composition & method & linear thermal expansion coefficient [10⁻⁶/K] \\
\hline
Ag (Fm-3m, 298 K) & experiment & 18.9 \\
RbTiOPO4 (Pna21, along a, 305 K) & experiment & 9.44 \\
Yb0.3Co4Sb12 (Im-3, doped, filled skutterudite, 300 to 800 K) & experiment & 10.5 \\
LiYF4 (I41/a, along c, 300 K) & experiment & 8 \\
Co0.9Zn0.1O (Fm-3m, 298 K) & experiment & 12.6 \\
Lu2O3 (Ia-3, 295 K) & experiment & 5.5 \\
Zr2Co0.365Ni0.635 (I4/mcm, along c, 303 to 573 K) & experiment & 2 \\
Na0.98Fe0.5Co0.5O2 (R-3m, along c, 300 K) & experiment & 13.7 \\